CeIrIn5 has no band gap: it is a metal.

The band gap in CsCuCe2S6 amounts to approximately 2.0 eV.